KHgAs
Energy gap: 0.14 eV

In0.821Ga0.179As
Energy gap: 0.54 eV

RuAs2
Energy gap: 0.8 eV

AsP
Energy gap: 0.23 eV

Hg3AsSe4Br
Energy gap: 2.1 eV

Tl3AsSe3
Energy gap: 1.3 eV

Hg3AsS4Br
Energy gap: 2.43 eV

GaAs0.25Sb0.75
Energy gap: 0.68 eV

Cu3AsS4
Energy gap: 1.24 eV

GaAs0.6P0.4
Energy gap: 1.91 eV